For Sn₃PO₅F, the band gap is about 3.62 eV.

The accepted value for the band gap of PbVO₂(SeO₃)F is approximately 2.69 eV.

RbPbCO₃F's band gap is 4.1 eV.

What is the band gap of Eu(ZnAs)₂? It is 1.12 eV.